The bandgap in Nd4Se3O4 amounts to 1.87 eV.

Neodymium ditelluride (NdTe2) is a narrow-gap material whose bandgap is 0.48 eV.

The conduction band of dineodymium trisulfide (Nd2S3) lies 2.65 eV above its valence band.

With a bandgap of 4.6 eV, neodymium(III) oxide (Nd2O3) is a wide-gap material.

Take the bandgap of NdSF to be about 2.6 eV.

NdNiO3 is characterized by a bandgap of 0.2 eV.

NdHfO2N is a wide-gap material with a bandgap of 3.4 eV.

With a bandgap of approximately 2.0 eV, CuNbO3 (monoclinic) is a semiconductor.

The bandgap of copper(II) niobate is approximately 1.9 eV.

With a bandgap of about 3.2 eV, ScNb(PbO3)2 is a wide-gap material.